Laboratory data

compound, source, saturation moment per atom [μB]
"Mn5Si0.4P0.6B2 (I4/mcm, 5 K)", experimental, 0.7325
"YCo3 (R-3m, polycrystal, 4.2 K)", experimental, 0.3125
"GdCo9Si4 (I4/mcm, polycrystal, 3 K)", experimental, 0.3581
"PrCuSb2 (P4/nmm, layered tetragonal, along c, 3 K)", experimental, 0.35
"MnFe2Si (Fm-3m, 2 K)", experimental, 0.4625
Ni0.5Pt0.5 (Fm-3m), experimental, 0.22
"CeAg2Ge2 (I4/mmm, along a, 2 K)", experimental, 0.32
"GdCuMg (P-62m, powder, 3 K)", experimental, 2.433
"Fe57Co29Ni14 (Im-3m, 300 K)", experimental, 2.148
HoAl2 (Fd-3m), experimental, 3.1
"EuPd2Sn4 (Pnma, ceramic, orthorhombic NdRh2Sn4-type (oP28), 2 K)", experimental, 0.9929
YFe2 (Fd-3m), experimental, 0.9333
FePd (Fm-3m), experimental, 1.685
"SmCo9Si4 (I4/mcm, 2 K)", experimental, 0.1085
"Nd3Co13B2 (P6/mmm, 1.5 K)", experimental, 1.156
"EuSe (Fm-3m, powder, 0 K)", experimental, 3.35
"Mn2CoIn (F-43m, polycrystal, 5 K)", experimental, 0.475
"MgFe2O4 (Fd-3m, 91% dense, 10 K)", experimental, 0.1765
"Fe1.25Cr1.75O4 (Fd-3m, 5 K)", experimental, 0.1029
"CoFe2O4 (Fd-3m, nanostructure, 4.2 K)", experimental, 0.4829
"Dy(PPd)2 (I4/mmm, 2 K)", experimental, 1.6
Tm (P63/mmc), experimental, 7.14
Co0.25Pt0.75 (Pm-3m), experimental, 0.61
Ca3CoRhO6 (R-3c), experimental, 0.3636
"Sr2CoGe2O7 (P-421m, along c, 1.4 K)", experimental, 0.275
"EuCo2As2 (I4/mmm, body-centered tetragonal ThCr2Si2 type, 2 K)", experimental, 1.408
"Fe1.8Mg0.4Al0.8O4 (Fd-3m, cubic spinel, 4.4 K)", experimental, 0.1886
"Fe2MnSn (P63/mmc, polycrystal, 10 K)", experimental, 1.468
"CuCr2Se4 (Fd-3m, 4.2 K)", experimental, 0.7186
TlCu1.73Fe0.27Se2 (I4/mmm), experimental, 0.05584
"Hf1.04Mn1.06P0.90 (Pnma, 50 K)", experimental, 0.7
"Cu0.5Fe2.5O4 (Fd-3m, 10 K)", experimental, 0.7143